How wide is the band gap in RbBiS₂? It's 1.36 eV.

Hg₄BiS₂Cl₅ is a semiconductor. Its band gap is 2.52 eV.

With a band gap of 2.43 eV, Tm₂S₃ is a semiconductor.

The band gap of ScCuS₂ is 2.05 eV.

Li₂SrSiS₄ possesses a band gap of 3.94 eV.

The band gap of PuS is 0.24 eV.